Energy gap
- CsInSn2S6: 2.47 eV
- caesium oxide: 2.0 eV
- cesium lithium yttrium chloride (Cs2LiYCl6): 7.5 eV
- CsNbWO6: 3.5 eV
- CsAgTeS3: 2.4 eV
- CsCuCe2S6: 2.0 eV